KClO4 is an insulator whose bandgap is 6.0 eV.

How wide is the bandgap in Cs2SnCl5.11Br0.89? It's 4.42 eV.

Another example is Cd4P2Cl3, with a bandgap of 2.21 eV.

Cu(OH)Cl possesses a bandgap of approximately 2.4 eV.